MnTa₃S₆ has a bandgap of 0 eV. It is a metal. PbTaSe₂ is a metal, with no bandgap. Eg(Sr₂V₂O₇) = 2.97 eV. The bandgap in SrMg₃SiN₄ amounts to about 3.9 eV.